Gap
- Tl₄SnSe₄: 1.5 eV
- Ag₃AuSe₂: 0.9 eV
- Nd₂Se₃: 1.6 eV
- TlInSe₂: 1.21 eV
- PbSe: 0.27 eV
- AgIn₅Se₈: 1.1 eV